Values from experiment

- TiS3 (P21/m, nanostructure, 15 nm, photocurrent spectroscopy, 77 K): band gap (experimental) 0.96 eV
- Ar (Fm-3m, limit of the j=3/2 exciton series): band gap (experimental) 14.16 eV
- TiSe2 (P-3m1): band gap (experimental) 0.07 eV
- Bi2S3 (Pnma, nanostructure, orthorhombic, UV-vis absorption): band gap (experimental) 1.57 eV
- LiGaSe2 (Pna21, at 80 K, from the optical absorption edge, on a single crystal): band gap (experimental) 3.66 eV
- BaAu2S2 (I41/amd): band gap (experimental) 2.49 eV
- CdTe (F-43m): band gap (experimental) 1.44 eV
- MoWS4 (P63/mmc, 1 layer, scanning tunnelling spectroscopy, 300 K): band gap (experimental) 2.2 eV
- SrPbO3 (Pnma, optical): band gap (experimental) 1.76 eV
- CdS (P63mc): band gap (experimental) 2.42 eV
- LiGaS2 (Pna21, optical absorption, 300 K): band gap (experimental) 3.93 eV
- NiI2 (R-3m, photoconductivity, 100 K): band gap (experimental) 1.8 eV
- SnO2 (P42/mnm, film, UV-visible absorption): band gap (experimental) 3.5 eV
- Cs2AgBiBr6 (I4/m, tetragonal double perovskite, optical absorption, 25 K): band gap (experimental) 1.97 eV
- SrScCuS3 (Cmcm, powder, diffuse reflectance): band gap (experimental) 2.24 eV
- BiNiO3 (P-1, powder, triclinic distorted perovskite, soft X-ray emission and absorption): band gap (experimental) 1.1 eV
- TeO2 (Pbca, nanostructure, 2 layers): band gap (experimental) 3.7 eV
- BiCuOS0.5Se0.5 (P4/nmm, infrared diffuse reflectance): band gap (experimental) 0.89 eV
- CuC0.99S0.99N0.99I0.01 (R3m, 3-layer polytype, film, optical absorption edge): band gap (experimental) 3.81 eV
- GaSe0.28Te0.72 (P-6m2, nanostructure, optical gap): band gap (experimental) 1.38 eV
- Ag2CrO4 (Pnma, optical absorption edge, 295 K): band gap (experimental) 1.8 eV
- CsPb0.3Sn0.7I3 (Pnma, film, optical absorption): band gap (experimental) 1.28 eV
- GaCuS2 (I-42d, E0(A) transition, 295 K): band gap (experimental) 2.47 eV
- Ag2Ta4O11 (R-3c, powder): band gap (experimental) 3.9 eV